Reported measurements

SrTaNO2 (I4/mcm, powder): Ba fraction x in Sr1-xBaxTaO2N at which the perovskite changes from tetragonal (lower x) to cubic (higher x); the solid solution forms over the whole range from x = 0 to 1 by measurement -> value 0.5 Ba fraction x